Table 9. Gap of some solids
Material	E_g (eV)
Mo6Te6I2	0
calcium diiodide (CaI2)	6.0
vanadium(III) iodide (VI3)	0.7
rubidium iodate	4.0